What is the band gap of V? It has none, as it is a metal. Another example is Na3VS4, with a band gap of around 2.1 eV. It takes 0.7 eV to lift an electron across the band gap of VI3. Zn3V2TeO10 is a semiconductor. Its band gap is approximately 2.96 eV. Al10V is metallic, so its band gap is 0 eV. VRu is metallic, so its band gap is 0 eV. For Lu0.5Tb0.5VO4, E_g = 3.0 eV. How wide is the band gap in DyV2BiO8? It's about 2.66 eV. KVO3 possesses a band gap of about 3.1 eV. V3Al has a band gap of 0 eV. It is a metal.